K3Sb (α) is a semiconductor. Its band gap is 1.1 eV. For KTaO3 (perovskite), $E_g$ = 3.57 eV. K has no band gap: it is a metal. K2TeI6 has a band gap of about 1.38 eV.